For BiSeBr, Eg = 1.5 eV. AgBi3S5 has a wider band gap (0.6 eV) than PbBi2Te4 (0.2 eV). The conduction band of AgBiSeO lies 0.95 eV above its valence band. The band gap in Cs3Bi2Br6.75Cl2.25 amounts to around 2.67 eV. Ba2TbBiO6 is a semiconductor. Its band gap is about 0.92 eV.